Another example is Na2ZnSe2, with a band gap of about 2.9 eV. Eu3Ag2Ge2Se8 ($E_g$ = 2.0 eV) is a semiconductor. Rb4GeP4Se12 possesses a band gap of 2.0 eV. GaSe0.32Te0.68 is a semiconductor. Its band gap is around 1.77 eV. AgAsSe2 and PbSeO4 have band gaps of 0.9 and 4.3 eV, respectively. The band gap in Cu1.96Zn0.99Ge0.28Si0.74Se4 amounts to about 1.86 eV. How wide is the band gap in Ga0.2In1.8Se3? It's 1.98 eV. Ga0.90In0.10Se is characterized by a band gap of approximately 1.92 eV. The accepted value for the band gap of HfS1.2Se0.8 is 1.66 eV.